TlBiP2S6 possesses a band gap of approximately 1.81 eV. Nb3S4 has no band gap: it is a metal.